Band gap
- UPd2In: 0 eV
- CuPd: 0 eV
- Pd2SnU2: 0 eV
- PdPS: 1.4 eV
- UPdSn: 0 eV
- Ge2Pd2Yb: 0 eV